Reported measurements

- CrPS4 (C2/m, nanostructure, 3 layers, 2 K): Magnitude of the net magnetic moment per unit area of a three-layer CrPS4 sheet, whose ferromagnetic layers alternate in direction and leave one uncompensated; below the 14.4 muB/nm^2 estimated for one layer from the bulk ordered moment: value (measured) 11 muB/nm^2